Experimental results

compound & method & value [Ni fraction of the Ni/Cr sites] \\
\hline
LaNiO3 (R-3c, powder): Approximate Ni fraction (about 30% of Ni replaced by Cr) at which Cr-substituted LaNiO3 is a mixture of rhombohedral R-3c and orthorhombic Pbnm phases at room temperature; it stays R-3c for Ni fractions of 0.8 to 1.0 and is Pbnm at higher Cr contents & experiment & 0.7 \\